Some typical values of the bandgap are 1.98 eV for Ga₂Se₃ (sphalerite), 1.71 eV for SnS1.2Se0.8, 2.2 eV for KSmGeSe₄, 1.38 eV for La₂Mn₂Se₂O₃, 0.31 eV for Cu₃SbSe₄ and 0 eV for CuSSe.